The accepted value for the energy gap of DyOBr is around 5.41 eV.

Dy4Ti(SeO)4's energy gap is around 0.31 eV.

The valence and conduction bands of DyNbO4 are separated by 4.93 eV.

Dy is a metal (Eg = 0 eV).